Table 9. Forbidden gap of some solids
Material	$E_g$ (eV)
LaCu5	0
NdCuO2	3.14
UCu2Sn	0
copper(II) selenite (CuSeO3)	3.9
LaCuGa3	0
Cu2HgGeS4	1.6